UCuSn is a metal, with no gap.

Cu2S (chalcocite) is characterized by a gap of 1.2 eV.

Take the gap of CuInSe2 to be approximately 1.02 eV.

Na3CuSnSe4 is a semiconductor. Its gap is 2.07 eV.

The valence and conduction bands of Nb8Cu2O21 are separated by 1.65 eV.

Another example is EuCu3Fe4O12, with a gap of 0.12 eV.

It takes around 2.09 eV to lift an electron across the gap of C16H24Br2Cl2CuN2.

For CuCd2InSe4, the gap is around 1.05 eV.

LaCu5 has no gap: it is a metal.

CuNbO3 (monoclinic) is known to have a gap of about 2.0 eV.